V3Si has a band gap of 0 eV. It is a metal.

$E_g$(Ca0.999Eu0.001MgSi2O6) = 7.9 eV.

For Y4S3(Si2O7), the band gap is about 3.6 eV.

SiZr3 is a metal ($E_g$ = 0 eV).